Bandgap
- Bi3Sr: 0 eV
- Sr2Si5N8: 4.68 eV
- Sr2ZnCu2(SeO)2: 2.16 eV
- Sr2CeIrO6: 0.3 eV
- Sr0.25Pb1.75GeSe4: 1.45 eV
- SrIn2O4: 3.6 eV
- SrCu2As2: 0 eV
- SrGe2O3S2: 3.73 eV
- Sr2Sb2O7: 4.0 eV
- SrNi2P2: 0 eV